The valence and conduction bands of KBi3S5 are separated by approximately 1.26 eV. How wide is the band gap in Bi2S3? It's 1.3 eV. Another example is PbBiO2Br, with a band gap of about 2.47 eV. For Mn(BiTe2)2, the band gap is around 0.17 eV. For BiSeI, the band gap is approximately 1.32 eV. Take the band gap of KBiFe2O5 to be approximately 1.6 eV.